Pr₅Si₃ is a metallic conductor, and has no bandgap.

Going from ZnCe₆Si₂S₁₄ to trisilicon tetranitride (Si₃N₄), the bandgap rises from 1.8 eV to 5.05 eV.

The bandgap of YSi₃Ni is 0 eV, as it is metallic.